Li₂ZnSnS₄
Bandgap: 2.87 eV

LiIn₂CuSe₄
Bandgap: 1.5 eV

Li₃SrMnN₃
Bandgap: 1.11 eV

Li₂SnTeO₆
Bandgap: 4.0 eV

LiGa0.55In0.45Te2
Bandgap: 1.84 eV

Li0.2Na0.8AsSe2
Bandgap: 1.57 eV

lithium nickel phosphate (LiNiPO₄)
Bandgap: 5.1 eV

lithium gallium telluride (LiGaTe₂)
Bandgap: 2.31 eV

lithium nitride (Li₃N)
Bandgap: 2.2 eV

lithium chloride (LiCl)
Bandgap: 9.4 eV